Table 2. Band gap of some solids
Material	E_g (eV)
Pb2Pd(SeO3)2Cl2	1.96
Pb5(VO4)3Cl	2.99
chlorate of potash (KClO3)	8.0
CsBa2SnS4Cl	2.6
Nb3Se5Cl7	1.49
nickel chloride (NiCl2)	4.7
Ag6PS5Cl	2.01
tritellurium dichloride (Te3Cl2)	1.52
LaBi2ClO4	2.79
Cs4CuSb2Cl12	1.0